The band gap of Cs3Bi0.8Sb1.2Br9 is around 2.45 eV.

For Sr0.5Rb0.5BiO3, the band gap is zero.